The valence and conduction bands of Cd0.97Be0.03Te are separated by 1.61 eV.

BeTe exhibits a band gap of about 2.8 eV.

Zn0.59Be0.41Se's band gap is 3.64 eV.

What is the band gap of BeSe? It is approximately 4.2 eV.